For Cs3Sb1.48Bi0.52Cl9, E_g = 2.83 eV. Ba2Bi3 has a bandgap of 0 eV. It is a metal. PtBiTe has no bandgap: it is a metal. For Cs1.96K0.04AgBiBr6, E_g = 1.75 eV.